The conduction band of AgLu(MoO4)2 lies approximately 3.08 eV above its valence band.

Sr2MoO4 has no band gap: it is a metal.